SrNb2V2O11 is known to have a band gap of 2.01 eV. Yttrium orthophosphate has a wider band gap (8.1 eV) than cobalt iodate (3.7 eV). Mercury monoxide (HgO) is characterized by a band gap of approximately 2.2 eV.